SiSbTe₃ is a semiconductor. Its band gap is approximately 0.6 eV.

NbSi₂ is a metallic conductor, and has no band gap.

Mo₅SiB₂ is a metal (Eg = 0 eV).

The band gap in CdSiAs₂ amounts to around 1.55 eV.